K2EuGeSe5 exhibits a bandgap of around 1.84 eV.

KTiAsO5 has a 3.29 eV bandgap.

K2Au4CdS4 exhibits a bandgap of about 2.79 eV.

How wide is the bandgap in KFeS2? It's approximately 0.35 eV.

What is the bandgap of K3Sb (α)? It is approximately 1.1 eV.

K2ZnTe2 is known to have a bandgap of approximately 3.0 eV.

Take the bandgap of Cs2KBiCl6 to be around 3.35 eV.

Another example is K6Sb12O18(SbS3)2, with a bandgap of approximately 2.25 eV.

K2FeGe3Se8 has a wider bandgap (1.95 eV) than KTbSe4 (1.65 eV).